The band gap is 0.98 eV for Mo0.91W0.09Te2, 2.17 eV for potassium hexabromotellurate(IV), 2.15 eV for CsCuTeS₃, 0.7 eV for germanium telluride, 0 eV for tantalum tetratelluride, 1.2 eV for cerium(III) telluride, 0.55 eV for PbFe₂Te₄, 0.62 eV for Si₂Sb₂Te₅, 2.16 eV for Zn0.1Cd0.9Te0.1S0.9 and 2.08 eV for Ba₃Ge₂O₄Te₃.